| Crystal | Energy gap (eV) |
|---|---|
| BiSCl | 1.89 |
| NiCl₂ | 4.7 |
| RbPb₂Cl₅ | 4.83 |
| Cs3Sb1.48Bi0.52Cl9 | 2.83 |
| Te₃Cl₂ | 1.52 |
| Pb₂Pd(SeO₃)₂Cl₂ | 1.96 |